RbPb2Br4I possesses a band gap of 2.94 eV.

Consider RbCdCO3F, which has a band gap of around 5.35 eV.

Rubidium tetrachloroaurate exhibits a band gap of approximately 2.37 eV.

RbHg is a metal (Eg = 0 eV).

The band gap in Rb2SnBr3Cl3 amounts to around 3.14 eV.

RbNi2Se2 is a metal, with no band gap.